CdFe2O4 has a 2.3 eV band gap.

Take the band gap of La4Se3O4 to be 1.89 eV.

Another example is LiAg3(RuO3)2, with a band gap of approximately 0.1 eV.

GdAlO3 has a band gap of approximately 7.08 eV.